PuPt2In7 has no band gap: it is a metal.

BaPtP has a band gap of 0 eV. It is a metal.

What is the band gap of Pt2Y3? It has none, as it is a metal.

V3Pt is a metal (Eg = 0 eV).

The band gap of PtSn4 is 0 eV, as it is metallic.

LaPtBN is a metallic conductor, and has no band gap.

LaPt2B2C is a metal, with no band gap.

GaPt has a band gap of 0 eV. It is a metal.

K2PtI6 is a semiconductor whose band gap is 1.36 eV.

UPt5 has no band gap: it is a metal.